It takes about 4.84 eV to lift an electron across the bandgap of RbH3(SeO3)2. How wide is the bandgap in C22H14 (P-1)? It's 1.78 eV.